| Material | E_g (eV) |
|---|---|
| FeP4 | 0.32 |
| InP | 1.35 |
| CoP2 | 0.34 |
| RhP | 0 |
| MgSiP2 | 2.03 |
| SnP2S6 | 2.3 |
| LuPO4 | 8.27 |
| Rb2CdP2Se6 | 2.58 |
| LaZnPO | 1.5 |
| SrSn(PO4)2 | 3.76 |